For Ca3GeO, $E_g$ = 0.8 eV. For CaCe2S4, $E_g$ = 2.15 eV. CaSiN2 (orthorhombic) has a 4.16 eV band gap. Th2C3 has a band gap of 0 eV. It is a metal. Ti2AlC is a metallic conductor, and has no band gap. The conduction band of Na2Ca2(CO3)3 lies approximately 6.05 eV above its valence band. MnCN2 exhibits a band gap of 3.4 eV. The accepted value for the band gap of Al4SiC4 is 2.5 eV. It takes 2.45 eV to lift an electron across the band gap of Na2FeH4C5(N2O)3. KC3 is a metallic conductor, and has no band gap.